Some typical values of the band-gap energy are 0 eV for LaBe₁₃, 4.2 eV for BeSe, 0.24 eV for Ge₃Bi₂Te₆, 0.95 eV for AgBiSeO, 0.24 eV for Mg3Sb1.2Bi0.8 and 3.5 eV for LiTa₃(Bi₂O₇)₂.